Values from experiment

In the laboratory, H3C5Br2N (Pnma, 90 K) shows a unit cell of a = 6.106 Å, b = 6.544 Å, c = 15.82 Å, 14.37 Å³ per atom. According to lab measurements, NaScAs2O7 (C2, 293 K) has a unit cell of a = 6.959 Å, b = 8.712 Å, c = 4.817 Å. In the laboratory, MnH6C2O7 (Pcca, 292 K) shows a unit cell of a = 9.766 Å, b = 6.615 Å, c = 10.519 Å, 10.62 Å³ per atom. According to lab measurements, SrPd3O4 (Pm-3n) has a unit cell of a = 5.826 Å, 12.36 Å³ per atom.